The band gap of EuIr4In2Ge4 (0.26 eV) is narrower than that of Eu(CdSb)2 (0.52 eV). EuIr2 is a metal, with no band gap. Europium orthoniobate is a wide-gap material whose band gap is 4.73 eV. The accepted value for the band gap of EuZrS3 is about 1.09 eV. Europium(II) telluride is a semiconductor with a band gap of around 2.0 eV.